Reported measurements

Experiments find that Gd2CoAl4Ge2 (I4/mmm, powder, 295 K) has a unit cell of a = 4.139 Å, c = 19.543 Å.